Forbidden gap
- MnO: 3.6 eV
- BiMnVO5: 1.8 eV